Values from experiment

## Co0.5Mn0.5B (Pnma)
Measured results
saturation moment per atom: 0.4245 μB

## CoV2O6 (P-1)
Measured results
saturation moment per atom: 0.3556 μB

## VAu4 (I4/m)
Measured results
saturation moment per atom: 0.2013 μB

## Er0.8Y0.2Co10Mo2 (I4/mmm, 4.2 K)
Measured results
saturation moment per atom: 0.1077 μB

## UPSe (I4/mmm, 5 K)
Measured results
saturation moment per atom: 0.3433 μB

## Sb1.98Mn0.02Te (P-3m1, 2 K)
Measured results
saturation moment per atom: 0.01667 μB

## Fe3Si (Fm-3m, film, 1.5 nm, (001) face, 10 K)
Measured results
saturation moment per atom: 1.226 μB

## Co3Sn2S2 (R-3m, 2 K)
Measured results
saturation moment per atom: 0.1286 μB

## GdNiO3 (Pnma, powder, 2 K)
Measured results
saturation moment per atom: 1.5 μB

## Fe5SiB2 (I4/mcm, ceramic, tetragonal Cr5B3 type, 5 K)
Measured results
saturation moment per atom: 1.133 μB

## Mn2CoSn (F-43m, polycrystal, 5 K)
Measured results
saturation moment per atom: 0.745 μB

## Co3Sn2S2 (R-3m, shandite)
Measured results
saturation moment per atom: 0.1329 μB